The conduction band of Ge0.946Sn0.054 lies around 0.61 eV above its valence band.

CeFe2Ge2 is a metallic conductor, and has no bandgap.

Consider Li2ZnGeSe4, which has a bandgap of 2.5 eV.

CsSn0.66Ge0.34Br3 ($E_g$ = 1.9 eV) is a semiconductor.